Table 8. Band gap of some solids
Material	E_g (eV)
HoCrO3	3.29
HoNbO4	4.93
HoFeO3	2.07
Cu3HoS3	1.65
HoMnO3	1.35
Hg3S2I2	2.25
HgI	2.37
Y2I2C2	0
La3Ge2S8I	3.1
Pb0.1Cd0.9I2	2.96